Bandgap
- RbSnAsS5: 2.07 eV
- BeS: 5.5 eV